GaN
Band gap: 3.4 eV

CuGa3S5
Band gap: 2.4 eV

AgGaTe2
Band gap: 1.32 eV

CuAl0.5Ga0.5Se2
Band gap: 2.21 eV

GaAs0.25Sb0.75
Band gap: 0.68 eV

Ga1.8In0.2O3
Band gap: 4.36 eV